What is the bandgap of silver bismuth tetraiodide? It is 1.72 eV.

$E_g$(disilver tungstate (Ag₂WO₄)) = 3.21 eV.

What is the bandgap of NiAg₂O₂? It has none, as it is a metal.

AgInGeSe₄ has a bandgap of 1.58 eV.